Table 9. Energy gap of some solids
Material	Eg (eV)
W3P	0
BaNi2P2	0
CsAgPSe3	2.55
PRuTi	0
magnesium phosphide (Mg3P2)	1.6
LaZnPO	1.5